The valence and conduction bands of NaRhO2 are separated by around 1.8 eV.

Consider BaPd(IO3)4, which has a band gap of around 1.97 eV.

Zn4B6O13 possesses a band gap of 5.8 eV.

For LaO, the band gap is zero.

For NaBrO3, the band gap is around 4.85 eV.

CsMoO3(IO3) has a band gap of approximately 3.1 eV.